Mn₃AlN has no band gap: it is a metal. Another example is LaTaON₂, with a band gap of 2.0 eV. What is the band gap of Sn₃N₄? It is 1.55 eV. The accepted value for the band gap of Li0.5Zn0.5Ge1.5Ga0.5N3 is 3.27 eV. Sr(ZnN)₂ is known to have a band gap of 1.6 eV. CuH₃C₄IN and CdHgC₄(SN)₄ have band gaps of 2.28 and 3.27 eV, respectively. Another example is CaMg1.42Zn0.58N2, with a band gap of about 2.8 eV. SrTiN₂ exhibits a band gap of around 1.63 eV. For V₂GeN, the band gap is zero.